Measured properties

SiO2 (Cc): Density of SiO2 as high (beta) quartz (P6222, above 573 C), against 2.26-2.27 g/cm3 for monoclinic Cc low tridymite at room temperature in the same table; high quartz is about 12% denser, the two being at different temperatures by measurement -> value 2.53 g/cm3
Al2SiO5 (P-1): Zero-pressure density of kyanite III, the monoclinic high-pressure form of Al2SiO5 recovered from above about 17 GPa; it is denser than ordinary triclinic P-1 kyanite, which has 3.666 g/cm3 by measurement -> value 3.982 g/cm3